When Na2PrO3 (C2/c, roughly, by muon spin spectroscopy, on a powder) is measured, the Néel temperature is 4.9 K. Researchers measured CuNd2Ge2O8 (Cm, by magnetic susceptibility, on a polycrystal) and found that its Néel temperature is 1.9 K. Researchers measured TbCrO4 (I41/a, by heat capacity and neutron diffraction) and found that its Néel temperature is 29 K. When CeAu2Ge2 (I4/mmm, though 16 K was reported for a polycrystal, by heat capacity) is measured, the Néel temperature is 13.5 K. Researchers measured UPtGa5 (P4/mmm) and found that its Néel temperature is 26 K. When Ge2Mn2Tb (I4/mmm, of the Mn moments, by differential scanning calorimetry, on a polycrystal, for Mn) is measured, the Néel temperature is 409 K. Researchers measured CeScSi (I4/mmm, roughly, on a polycrystal) and found that its Néel temperature is 26 K. Researchers measured AlEr (Pbcm, by magnetisation measurements, on a levitation-melted sample) and found that its Néel temperature is 13 K. Researchers measured TbMnO3 (Pnma, of the Mn moments, by magnetisation, on a single crystal, for Mn) and found that its Néel temperature is 42 K. When Nd (P63/mmc, where the hexagonal sites order) is measured, the Néel temperature is 19.9 K. When CuDySb2 (P4/nmm, by neutron diffraction, on a powder) is measured, the Néel temperature is 6.4 K. Researchers measured MnSiN2 (Pna21, by magnetic susceptibility, on a polycrystal) and found that its Néel temperature is 443 K. When CeSnAu (P63mc) is measured, the Néel temperature is 4.4 K. When CeNiAsO (P4/nmm, roughly, of the Ce moments, by heat capacity and magnetic susceptibility, on a polycrystal, for Ce) is measured, the Néel temperature is 9.3 K. When Tb2Ni2In (Cmmm, of the Tb moments, by neutron diffraction, on a powder, for Tb) is measured, the Néel temperature is 40 K. Researchers measured Ca3Mn2O7 (Cmc21, from the magnetic susceptibility, on a polycrystal) and found that its Néel temperature is 112 K. When MnH11C5NO6 (Cc, roughly, by magnetometry) is measured, the Néel temperature is 8.5 K. Researchers measured NdMg2Cu9 (P63/mmc, of the Nd moments, by heat capacity and magnetisation, on a single crystal, for Nd) and found that its Néel temperature is 3.2 K. Researchers measured CaFeO2 (P-421m) and found that its Néel temperature is 420 K. When U3Cu3Sn4 (I-43d, give or take 1, by magnetic susceptibility, on a single crystal) is measured, the Néel temperature is 12 K. Researchers measured CeGeSc (I4/mmm, roughly, on a polycrystal) and found that its Néel temperature is 46 K. When PrRu2Si2 (I4/mmm, of the Pr moments, from the specific heat, for Pr) is measured, the Néel temperature is 16 K. When CoSiSm (P4/nmm, give or take 3, of the Sm moments, by magnetic susceptibility, for Sm) is measured, the Néel temperature is 15 K. When TbGaPt (Pnma, by magnetic susceptibility) is measured, the Néel temperature is 27 K. Researchers measured Cs2CuBr4 (Pnma) and found that its Néel temperature is 1.4 K. When GdInO3 (P63cm, roughly, from the magnetisation) is measured, the Néel temperature is 2.1 K. Researchers measured NdGa2 (P6/mmm) and found that its Néel temperature is 9.5 K. When GdAg2Si2 (I4/mmm, roughly, by heat capacity and susceptibility, on a polycrystal) is measured, the Néel temperature is 17 K. Researchers measured MnV2O6 (C2/m, of the Mn moments, from magnetisation measurements, on a polycrystal, for Mn) and found that its Néel temperature is 20 K. When NdB6 (Pm-3m, roughly) is measured, the Néel temperature is 8 K. When VFeMoO7 (P-1) is measured, the Néel temperature is 10.8 K. When SmMn2Si2 (I4/mmm, of the Mn moments, for Mn) is measured, the Néel temperature is 398 K.